Measured properties

Q: What unit cell has been measured for AsS2NF10 (Pbca)?
A: a = 9.843 Å, b = 12.113 Å, c = 14.909 Å, 15.87 Å³ per atom.

Task: give the experimental result for La7P12Pd17 (C2/m).
Answer: unit cell 17.54 Å³ per atom

Task: give the experimental result for Li2ZnGeO4 (Pc, powder).
Answer: unit cell b = 5.43 Å

Task: give the experimental result for Cs2NaYCl6 (Fm-3m, powder).
Answer: unit cell a = 10.732 Å